Ag2SnSe3 is known to have a band gap of 0.81 eV. Ag2S (monoclinic) exhibits a band gap of 1.0 eV. AgIn(WO4)2 is known to have a band gap of 3.12 eV. For Cs2FeAgCl6, the band gap is around 1.55 eV. It takes 3.31 eV to lift an electron across the band gap of silver sulphite (Ag2SO3). Cs2BiAgBr6's band gap is 2.19 eV. Another example is K2Ag2SnSe4, with a band gap of around 1.8 eV. The band gap of AgInSnSe4 is approximately 0.94 eV. The accepted value for the band gap of La5Ti2AgS5O7 is approximately 2.2 eV. The accepted value for the band gap of silver chromite (AgCrO2) is about 1.68 eV.